La₂Ti₂O₇ is a wide-gap material whose band gap is approximately 3.8 eV. SmHfO₂N is characterized by a band gap of around 2.85 eV. The band gap is 3.8 eV in Tb₂O₃, against 1.5 eV in BiAgOS. With a band gap of 3.34 eV, Pb₂TiOF(SeO₃)₂Cl is a wide-gap material. Nb0.78Ta0.22CuO3 has a 1.97 eV band gap.